Energy gap
- SrAlSiH: 0.63 eV
- SrZnSnS4: 2.83 eV